What is the bandgap of Na₂GeSe₃? It is 2.6 eV. How wide is the bandgap in Cs₂NaVCl₆? It's 2.64 eV. NaSnAs is a semiconductor. Its bandgap is 0.65 eV. Another example is Na₂Zn₂S₃, with a bandgap of 3.6 eV. The bandgap of Na₂Nb₄O₁₁ is approximately 3.6 eV. Na₂MgPb is metallic, so its bandgap is 0 eV. How wide is the bandgap in Na₂SrSiS₄? It's about 3.87 eV. For Na₄MgSi₂Se₆, Eg = 2.85 eV. The bandgap of Na₂CuSbS₃ (1.8 eV) is narrower than that of NaInS₂ (2.3 eV).